Values from experiment

| compound | unit cell, measured |
|---|---|
| KMnAg3C6N6 (P312, 293 K) | a = 6.922 Å, c = 8.146 Å, 19.88 Å³ per atom |